Zn3Ta2O8
Forbidden gap: 4.5 eV

BiOIO3
Forbidden gap: 3.2 eV